How wide is the forbidden gap in Hf0.3Ti0.7Se2? It's approximately 0.1 eV.

TiSi2 has a forbidden gap of 0 eV. It is a metal.